Laboratory data

According to lab measurements, RuIn2.9Zn0.1 (P42/mnm, doped) has a unit cell of a = 6.998 Å, c = 7.242 Å. In the laboratory, BaTiS3 (P63/mmc) shows a unit cell of a = 6.756 Å, c = 5.798 Å, 22.92 Å³ per atom. In the laboratory, C5H5ClN (C2/c, 90 K) shows a unit cell of 10.36 Å³ per atom. In the laboratory, TbN (Fm-3m, powder) shows a unit cell of a = 4.922 Å.